| Material | Band gap (eV) |
|---|---|
| Mo₈P₅ | 0 |
| LiMo₆Se₈ | 0 |
| MoB₂ | 0 |
| Sr₂ZnMoO₆ | 2.7 |
| Mo₂N | 0 |
| TlMo₆O₁₇ | 0 |